Bi2W2O9 is characterized by a band gap of 3.0 eV.

How wide is the band gap in Mn(SbO2)2? It's 2.65 eV.

Consider Bi4Ge3O12, which has a band gap of about 4.1 eV.

Going from C18H14N2O2S2 to LaNbO4, the band gap rises from 2.46 eV to 4.35 eV.

What is the band gap of RbH3(SeO3)2? It is about 4.84 eV.

Sr2TiO4 possesses a band gap of about 3.52 eV.

The valence and conduction bands of Lu2SO2 are separated by 4.48 eV.

BiOCl is a wide-gap material whose band gap is around 3.22 eV.

With a band gap of approximately 2.8 eV, ZnCd3O4 is a semiconductor.